Ca₂FeOsO₆'s band gap is about 1.2 eV. Ti0.995Cu0.005O2 has a 3.17 eV band gap. DyV₂BiO₈ has a band gap of about 2.66 eV. The accepted value for the band gap of InGaZn₉O₁₂ is 3.02 eV.